The band gap is 2.3 eV for PbFe12O19, 1.5 eV for Bi2FeCrO6, 2.12 eV for Fe2TiO4, 0 eV for FePd3, 0.42 eV for TlFeTe2, 0 eV for Zr2Fe, 3.6 eV for Fe2B2O5, 0 eV for Fe3Se4, 1.9 eV for CaFe2O4 and 1.95 eV for K2FeGe3Se8.